| Crystal | $E_g$ (eV) |
|---|---|
| Ca2GdSbO6 | 4.7 |
| CaMg1.42Zn0.58N2 | 2.8 |
| Na2CaV4O12 | 2.92 |
| CaIr2 | 0 |
| CaSb2 | 0 |
| CaAl2S4 | 4.63 |
| CaNi3 | 0 |
| Ca2Sn | 0.9 |
| Ca2Pb | 0.46 |
| CaLa4Ti4O15 | 3.79 |